Table 6. Forbidden gap of some solids
Material	$E_g$ (eV)
Al₂₃O₂₇N₅	6.2
NaBiO₃	2.6
CaTiO₃	3.5
Ba1.9Eu0.1MgSi2O7	6.89